Band gap
- PbO2: 1.7 eV
- PbSe: 0.27 eV
- Cs4PbCl6: 4.37 eV
- Sb2PbO6: 3.54 eV